The valence and conduction bands of Se0.5Te0.5 are separated by 0.75 eV.

Ba2ZnCu2(SeO)2 exhibits a band gap of 2.22 eV.

Re6Se8Cl2 possesses a band gap of 1.58 eV.

The band gap in Li2BaSiSe4 amounts to 2.47 eV.

ZnCd2Se3 exhibits a band gap of around 1.99 eV.

How wide is the band gap in Sn2P2Se6? It's approximately 1.73 eV.

AgInSe2 exhibits a band gap of around 1.23 eV.

Zn5CdSe6 has a 2.43 eV band gap.

The band gap of Tl2In2SeS3 is around 2.19 eV.

The valence and conduction bands of EuSe are separated by 1.8 eV.